{"formula": "GeO2 (P42/mnm, in the basal plane)", "source": "measured", "static permittivity": 14.5}
{"formula": "Bi2S3 (Pnma, along b, 300 K)", "source": "measured", "static permittivity": 120}
{"formula": "CeNb0.7V0.3O4 (I41/a)", "source": "measured", "static permittivity": 16.81}
{"formula": "BaTiO3 (P4mm, along c, 298 K)", "source": "measured", "static permittivity": 130}
{"formula": "NaBr (Fm-3m, 4.2 K)", "source": "measured", "static permittivity": 5.78}
{"formula": "EuO (Fm-3m, rocksalt)", "source": "measured", "static permittivity": 24}
{"formula": "CoO (Fm-3m, distorted rocksalt, antiferromagnetic)", "source": "measured", "static permittivity": 13}
{"formula": "MnWO4 (P2/c, monoclinic wolframite-type, along b, 10 K)", "source": "measured", "static permittivity": 14.9}
{"formula": "SrSO4 (Pnma)", "source": "measured", "static permittivity": 11.5}
{"formula": "DyCrO3 (Pnma, polycrystal)", "source": "measured", "static permittivity": 17.3}
{"formula": "AgTa0.5Nb0.5O3 (Pbcm, 295 K)", "source": "measured", "static permittivity": 410}
{"formula": "K2CO3 (P21/c, 291 K)", "source": "measured", "static permittivity": 4.96}
{"formula": "Bi2SeO2 (I4/mmm, in the basal plane)", "source": "measured", "static permittivity": 510}
{"formula": "Ba0.5Sr0.5TiO3 (Pm-3m)", "source": "measured", "static permittivity": 1164}
{"formula": "LiNbO3 (R3c, along c)", "source": "measured", "static permittivity": 27.9}
{"formula": "SbI3 (R-3, along c)", "source": "measured", "static permittivity": 8.9}
{"formula": "SrY2O4 (Pnma, polycrystal)", "source": "measured", "static permittivity": 15.4}
{"formula": "Bi12TiO20 (I23)", "source": "measured", "static permittivity": 46}
{"formula": "Mg3(PO4)2 (P21/c, polycrystal, 96.51% dense)", "source": "measured", "static permittivity": 5.9}
{"formula": "Sr3Ti2O7 (I4/mmm, film, Ruddlesden-Popper n=2, in the basal plane, 30 K)", "source": "measured", "static permittivity": 62.1}
{"formula": "AgCN (R3m, powder, 225 K)", "source": "measured", "static permittivity": 6.1}
{"formula": "EuTiTaO6 (Pnma, 96% dense)", "source": "measured", "static permittivity": 41.3}
{"formula": "Fe0.93O (Fm-3m, rock salt, 300 K)", "source": "measured", "static permittivity": 22.6}
{"formula": "NiO (R-3m, 295 K)", "source": "measured", "static permittivity": 11.9}